Measured properties

In the laboratory, BeF2 (P6222) shows a melting point of 825 K. According to lab measurements, PrScO3 (Pnma) has a melting point of 2470 K. In the laboratory, Tm2O3 (P63/mmc) shows a melting point of 2682 K. According to lab measurements, BeCl2 (Ibam) has a melting point of 688 K. According to lab measurements, CeSF (P4/nmm) has a melting point of 1683 K. According to lab measurements, TlNO3 (Pm-3m) has a melting point of 479 K. In the laboratory, CuBi(PSe3)2 (P-31c, polycrystal) shows a melting point of 802 K. According to lab measurements, BiCl3 (Pnma) has a melting point of 507 K.